| Compound | Eg (eV) |
|---|---|
| Ba2FeSbS5 | 0.95 |
| BaIrO3 | 0.15 |
| BaSF | 2.7 |
| BaCr2As2 | 0 |